The forbidden gap is 0 eV for U3Cu3Sn4 and 1.47 eV for GaCuO2 (Pna21).